The energy gap is 2.5 eV in RbTaN2, against 1.8 eV in Bi2O2NCN.

For UN, the energy gap is zero.

C8H22N2O20 has a 4.01 eV energy gap.

For Ca3N2, the energy gap is around 1.55 eV.

Li3CaMnN3 ($E_g$ = 1.19 eV) is a semiconductor.